The band gap is 0 eV for CeRuSiH, 2.75 eV for Cd4SiS6, 1.41 eV for Cu2.10Zn1.02Ge0.77Si0.20Se4 and 2.0 eV for SiSn2S4.